Tm2S3
Band gap: 2.43 eV

Er2Ti2S2O5
Band gap: 1.94 eV

BiSI
Band gap: 1.63 eV

ScCuS2
Band gap: 2.05 eV